Experimental results

By experiment, one obtains for YPO4 (I41/amd) a Ce3+ absorption energy of 3.85 eV.

By experiment, one obtains for LaScO3 (Pnma) a Ce3+ absorption energy of 3.85 eV.

By experiment, one obtains for Y3Ga5O12 (Ia-3d) a Ce3+ absorption energy of 2.9 eV.